Rb₂Sn₂S₈ is a semiconductor with an energy gap of 2.16 eV.

CoNb₃S₆ has no energy gap: it is a metal.

The valence and conduction bands of SnS1.88Se0.12 are separated by 2.01 eV.

Zinc aluminum sulfide has a 3.42 eV energy gap.

With an energy gap of 1.5 eV, thallium pentasulfide (Tl₂S₅) is a semiconductor.

What is the energy gap of Tl₃SbS₃? It is 1.8 eV.

For indium(II) sulfide (InS), E_g = 1.9 eV.

Tl₃NbS₄ is a semiconductor whose energy gap is 2.58 eV.

For CuPbAsS₃, E_g = 1.33 eV.

For K₂Zn₃S₄, E_g = 3.7 eV.